Rb2ZrCl4Br2 exhibits a bandgap of 3.78 eV. RbZn2BBr2O3's bandgap is 5.79 eV. It takes 4.84 eV to lift an electron across the bandgap of Rb3Na(MoO4)2. Rb3Bi2Br9 exhibits a bandgap of 2.62 eV. PuRh2 is a metal, with no bandgap. Pu2TeO2 is a semiconductor whose bandgap is 0.65 eV.